The forbidden gap is 2.17 eV for BaHfN2 and 0.22 eV for Hf3Co(CuS4)2.